GdBrH₂
Band gap: 2.66 eV

Hg₃AsS₄Br
Band gap: 2.43 eV

BiOBr0.125I0.875
Band gap: 1.75 eV

bismuthyl bromide (BiOBr)
Band gap: 2.75 eV

Cs3Bi0.8Sb1.2Br9
Band gap: 2.45 eV

CsPbBr2.7Cl0.3
Band gap: 2.36 eV